Experimental results

Experiment gives CsGeI3 (R3m, band-edge photoluminescence peak, 300 K) a band gap of 1.7 eV.

Experiments find that Ca2CuO2Cl2 (I4/mmm, scanning tunnelling spectroscopy, 77 K) has a band gap of 2.0 eV.

Experiments find that TiCdO3 (R-3, film, 151.04 nm, UV-Vis transmission) has a band gap of 4.0 eV.

Experiment gives TiSe2 (P-3m1) a band gap of 0.1 eV.

Experiments find that InSe (R3m, film, 30 nm, rhombohedral gamma, photoluminescence) has a band gap of 1.3 eV.

Experiments find that CrCuS2 (R3m, nanostructure, UV-vis-NIR absorption) has a band gap of 0.8 eV.

Experiment gives MgAgSb (I-4c2, estimate from experiment) a band gap of 0.2 eV.

Experiments find that BaSnO3 (Pm-3m, cubic perovskite, optical absorption, 5 K) has a band gap of 3.2 eV.

Experiments find that CoCl2 (R-3m, film, 1 layer, scanning tunnelling spectroscopy at low temperature) has a band gap of 3.9 eV.

Experiments find that Ba0.25Sr0.75TiO3 (Pm-3m, UV-vis spectrophotometry) has a band gap of 3.4 eV.

Experiment gives CuInSe1.842Te0.158 (I-42d, chalcopyrite alloy, external quantum efficiency) a band gap of 1.0 eV.

Experiment gives WS2 (P-6m2, film, 1 layer, scanning tunnelling spectroscopy, 300 K) a band gap of 2.4 eV.

Experiment gives Zn2TaN3 (P63mc, UV-Vis absorption) a band gap of 2.4 eV.

Experiments find that Sr2TiO4 (I4/mmm, powder, photoelectrochemical photocurrent spectrum) has a band gap of 3.2 eV.

Experiment gives C10H8 (P21/c, lower end of the quoted range of measured gaps) a band gap of 5.0 eV.

Experiments find that AgInSe2 (I-42d, optical absorption edge, 80 K) has a band gap of 1.2 eV.